Table 7. Bandgap of some solids
Material	Eg (eV)
VTa₃S₆	0
YVO₃	1.7
Ti0.9375V0.0625O2	2.91
VN	0
V₃Ir	0
NdVO₄ (zircon)	3.72
Ba₂V₂O₇	3.09
Cd₂BiVO₆	2.78
Zn₃Pb₃TeV₂O₁₄	3.68
V₃Pt	0